The energy gap is 0.24 eV for Bi1.5Sb0.5Te1.7Se1.3, 4.9 eV for Zn₃Pb₃TeP₂O₁₄, 1.36 eV for Ba₂YInTe₅ and 0 eV for PtTe.